Ba2In2Si3O10S exhibits a bandgap of approximately 4.64 eV.

BaSn2S5 is a semiconductor with a bandgap of about 2.35 eV.

Ba3Y4O9 (Eg = 5.59 eV) is an insulator.

It takes around 6.19 eV to lift an electron across the bandgap of BaAl2B2O7.

Consider Ba2As1.25Bi0.75Se5, which has a bandgap of about 1.37 eV.

The conduction band of Ba3SnSb2Se8 lies 0.97 eV above its valence band.

Ag2BaGeSe4 has a bandgap of 1.57 eV.

The conduction band of BaHf0.45Zr0.55S3 lies around 1.88 eV above its valence band.

BaCo2Al9 is a metal (Eg = 0 eV).

The conduction band of BaBiBS4 lies 2.34 eV above its valence band.